| Crystal | Energy gap (eV) |
|---|---|
| Y₃Pt₄Ge₁₃ | 0 |
| Li₂HgGeSe₄ | 2.27 |
| Si0.046Ge0.945Sn0.009 | 0.7 |
| CsGeB₃O₇ | 5.76 |
| LuGe₂ | 0 |
| BaHgGeSe₄ | 2.49 |
| K₁₀Zn₄Ge₄S₁₇ | 3.34 |
| Cu2.09Zn1.06Ge0.95Se4 | 1.31 |
| Pb0.97Ge0.03Se | 0.25 |
| Ge₂Ir₂La | 0 |